Take the gap of Rb1.54Cu0.77Ti7.23O16 to be 2.35 eV.

Another example is Pu2TeO2, with a gap of around 0.65 eV.

Take the gap of AgGaO2 (β) to be around 2.18 eV.

BaCrO4 has a 2.63 eV gap.

Bi12GeO20 has a 3.25 eV gap.

SrCaTa2(NO2)2 is a semiconductor. Its gap is 2.35 eV.

How wide is the gap in Rh2O3 (I)? It's about 1.4 eV.

Li2La2Ti3O10 has a 3.64 eV gap.

Another example is In(OH)3, with a gap of 5.15 eV.

How wide is the gap in AgInO2? It's 1.92 eV.